Q: What unit cell has been measured for Nd(BO2)3 (C2/c)?
A: a = 9.832 Å, b = 8.093 Å, c = 6.377 Å.